How wide is the bandgap in CsSnCl3? It's 2.8 eV. The accepted value for the bandgap of Cs5P5Se12 is 2.17 eV. CsYbZnS3 has a bandgap of about 2.61 eV. It takes 2.47 eV to lift an electron across the bandgap of Cs3Bi1.2Sb0.8Br9.